{"formula": "Mg (P63/mmc)", "source": "measured", "positron lifetime [ps]": 225}